The bandgap of KSnAs is 0.65 eV. Consider barium manganese arsenide, which has a bandgap of about 0.86 eV. Eu(ZnAs)2 has a 1.12 eV bandgap. For zinc monoarsenide, the bandgap is 0.9 eV. Iridium diarsenide (IrAs2) has a wider bandgap (1.0 eV) than zinc tin diarsenide (0.7 eV). Manganese arsenide is a metallic conductor, and has no bandgap. BaFe4As12 has a bandgap of 0 eV. It is a metal. Ga0.832In0.168As0.134Sb0.866 has a bandgap of around 0.56 eV. Rb3Ta2AsS11 is known to have a bandgap of around 2.21 eV.